Measured properties

composition, source, Poisson's ratio
TiSi2 (Fddd), experimental, 0.188
"Ni3ZnB2 (C2/m, ceramic)", experimental, 0.29
KBr (Fm-3m), experimental, 0.282
"Ti0.4Zr0.6 (P63/mmc, 298 K)", experimental, 0.343
SrO (Fm-3m), experimental, 0.235
"TiC0.33N0.58 (Fm-3m, 290 K)", experimental, 0.189
"MgAg0.97Sb (I-4c2, 98% dense)", experimental, 0.37
"Y2O3 (Ia-3, polycrystal, 99.99% dense)", experimental, 0.3
"Ti3AlC (Pm-3m, powder)", experimental, 0.25
Ti2Hf3C2N3 (Fm-3m), experimental, 0.2
HfN (Fm-3m), experimental, 0.28
"CaSO6H4 (C2/c, 295 K)", experimental, 0.337
"Mo0.947Ti0.046C0.006 (Im-3m, 295 K)", experimental, 0.295
RbCl (Fm-3m), experimental, 0.297
Zn (P63/mmc), experimental, 0.243
"Ag (Fm-3m, 293 K)", experimental, 0.364